Experimental results

According to lab measurements, LiF (Fm-3m, load 4.9 N) has a Knoop hardness of 0.972 GPa. In the laboratory, NaCl (Fm-3m, load 1.96 N) shows a Knoop hardness of 0.178 GPa.